Table 5. Band gap of some solids
Material	$E_g$ (eV)
Ti₃GeC₂	0
CF0.5	2.2
C₂ReW	0
RbCdCO₃F	5.35
YFe₂SiC	0
C₂₂H₁₄ (P-1)	1.78